PbSbO₂I
Band gap: 2.48 eV

Ge₃₈Sb₈I₈
Band gap: 1.16 eV